The conduction band of Cs3Bi0.8Sb1.2Br9 lies 2.45 eV above its valence band. For AgBi(PS3)2, the band gap is 1.7 eV. Bi3Fe has no band gap: it is a metal. The band gap in bismuth(I) iodide amounts to 0.14 eV.